Ti0.2Ta0.8S2
Band gap: 0 eV

disilver sulfate
Band gap: 3.86 eV

barium thioaluminate (BaAl2S4)
Band gap: 4.1 eV

Ag6PS5Cl
Band gap: 2.01 eV

Cu2BaSnS4
Band gap: 1.95 eV

BiCuOS0.5Se0.5
Band gap: 0.89 eV

Cu2GeS1.8Se1.2
Band gap: 1.43 eV

SnIn4S8
Band gap: 2.0 eV

calcium thiogallate (CaGa2S4)
Band gap: 4.2 eV

Cs2CdGe3S8
Band gap: 3.38 eV